$E_g$(HgGa2S4) = 2.84 eV. What is the band gap of GaS0.37Se0.63? It is 2.24 eV. The band gap of Lu2CoGa8 is 0 eV, as it is metallic. The conduction band of Ga4Pb4GeS12 lies 2.35 eV above its valence band.